Tl₃Y is metallic, so its gap is 0 eV.

The gap of AgTlS₂ (1.1 eV) is narrower than that of Tl₂Au₄S₃ (1.63 eV).

Tl₄CdI₆'s gap is 2.8 eV.

For Tl₂Ge₂Se₅, Eg = 2.0 eV.

For Tl₃TaS₄, the gap is 2.6 eV.

PtTl₂ is metallic, so its gap is 0 eV.

TlGaS₂ is a semiconductor whose gap is about 2.45 eV.

PbTl₂ is a metallic conductor, and has no gap.

The gap in TlHgCl₃ amounts to 2.74 eV.